Measured properties

Ag3AsO4 (P-43n, powder, diffuse reflectance) was studied experimentally, and its band gap equals 1.55 eV.